| Crystal | Eg (eV) |
|---|---|
| Ni0.5Zn0.5Fe2O4 | 2.02 |
| BaMoO₄ | 4.43 |